Take the bandgap of Rb2SnBr5.5I0.5 to be 2.29 eV.

The accepted value for the bandgap of Cs2SnI5.28Br0.72 is about 1.29 eV.

Another example is Cu2HgSnSe4, with a bandgap of approximately 0.17 eV.

Sn(IO3)4 is known to have a bandgap of 3.96 eV.

What is the bandgap of SrSn4? It has none, as it is a metal.

Sn3Th has no bandgap: it is a metal.